Some typical values of the band gap are 1.8 eV for KCuCe2S6, 1.54 eV for HfS0.8Se1.2, 1.86 eV for Cu3ScS3, 2.24 eV for Cu0.675Ga0.62Ge0.365S2, 1.65 eV for SnS1.4Se0.6, 2.48 eV for Zn0.05Cd0.95S, 3.27 eV for Cs2HgGe3S8, 1.29 eV for RuS1.92, 3.63 eV for Ba3S(GeOS3) and 4.2 eV for MnC2(SN)2.